For Gd2InSbO7, E_g = 2.9 eV.

GdPt3Si is a metal (E_g = 0 eV).

What is the bandgap of Gd3Al5O12? It is around 5.87 eV.

Consider Gd2SeO2, which has a bandgap of about 3.6 eV.

The conduction band of Gd3Ga5O12 lies around 5.7 eV above its valence band.

How wide is the bandgap in Gd3Sc2Ga3O12? It's around 6.4 eV.